composition	unit cell (experimental)
BaGeO3 (C2/c)	a = 13.178 Å, b = 7.626 Å, c = 11.67 Å
Mn3SnC (Pm-3m, powder, cubic antiperovskite, 300 K)	a = 3.996 Å
SmB3O6 (C2/c)	10.00 Å³ per atom
Ti4Fe2O0.407 (Fd-3m, powder, filled Ti2Fe type, cubic)	a = 11.333 Å